Consider LaVO3, which has an energy gap of 1.1 eV.

RbCu2VS4 is a semiconductor. Its energy gap is 1.45 eV.

For ScV0.1P0.9O4, E_g = 4.24 eV.

IrV2 is a metal (E_g = 0 eV).